For BiGaTeO6, the band gap is about 3.49 eV.

For Tl2InGaTe4, the band gap is around 0.88 eV.

CoTe2 has a band gap of 0 eV. It is a metal.

The accepted value for the band gap of Na2Te3Mo3O16 is 2.95 eV.

What is the band gap of Mo0.91W0.09Te2? It is around 0.98 eV.

Consider NdCuTeO, which has a band gap of around 2.26 eV.

PbTb2Te4 is a narrow-gap material with a band gap of approximately 0.49 eV.

For Cd3In2Te6, $E_g$ = 1.16 eV.

RhTe2 is a metal, with no band gap.

CsAgTeS3 is known to have a band gap of 2.4 eV.